TaReSi is a metal, with no band gap.

Al6Re is a metal (Eg = 0 eV).

Eg(RbPb2Nb3O10) = 2.6 eV.

Eg(Rb2TeCl6) = 2.38 eV.